Bandgap
- CoIn8Y2: 0 eV
- Y3GaS6: 2.88 eV